## Cu0.675Ga0.645Ge0.345S2 (I-42d)
Measured results
unit cell: a = 5.32 Å, c = 10.23 Å

## Tl9SmTe6 (I4/m, powder, 295 K)
Measured results
unit cell: a = 8.87 Å, c = 13.06 Å

## As2Te3 (C2/m, powder, 300 K)
Measured results
unit cell: a = 14.34 Å, b = 4.02 Å, c = 9.89 Å

## MnZn3 (Pm-3m)
Measured results
unit cell: a = 3.86 Å, 14.4 Å³ per atom

## LiYF4 (I41/a, nanostructure)
Measured results
unit cell: a = 5.17 Å, c = 10.74 Å

## Mg3Ir (P63/mmc)
Measured results
unit cell: a = 4.55 Å, c = 8.23 Å, 18.4 Å³ per atom

## BaPtSi3 (I4mm, powder)
Measured results
unit cell: c = 10.01 Å

## Ce3Co4Sn13 (Pm-3n, 298 K)
Measured results
unit cell: a = 9.6 Å